The band gap in LuI₃ amounts to approximately 4.2 eV. Consider C₂₂H₁₈NPCuI, which has a band gap of approximately 2.3 eV. Going from Bi₂ClIO₂ to Tl₄CdI₆, the band gap rises from 1.86 eV to 2.8 eV. Sb₅O₇I has a 3.3 eV band gap. Take the band gap of VI₃ to be about 0.7 eV. E_g(KI) = 6.2 eV. How wide is the band gap in Cs3Bi2Br4.44I4.56? It's 2.13 eV. Pb0.1Cd0.9I2's band gap is approximately 2.96 eV. With a band gap of approximately 1.6 eV, CsGeI₃ is a semiconductor.